Values from experiment

Mn2SiS3Se (Pnma, olivine, orthorhombic, 300 K) | lab-measured | unit cell a = 12.86 Å, b = 7.527 Å, c = 6.009 Å
Ba2ErSbO6 (Fm-3m) | lab-measured | unit cell a = 8.397 Å, 14.80 Å³ per atom
KAlH4 (Pnma) | lab-measured | unit cell a = 9.009 Å, b = 5.767 Å, c = 7.399 Å, 16.02 Å³ per atom
ZrTl2PbS4 (C2/c) | lab-measured | unit cell a = 15.455 Å, b = 8.214 Å, c = 6.751 Å